K₄GeSe₄
Band-gap energy: 2.46 eV

KCuCe₂S₆
Band-gap energy: 1.8 eV

KSbP₂S₆
Band-gap energy: 2.9 eV

potassium triniobate (KNb₃O₈)
Band-gap energy: 3.7 eV

K₂Zn₃Se₄
Band-gap energy: 3.0 eV

KHfCuS₃
Band-gap energy: 1.7 eV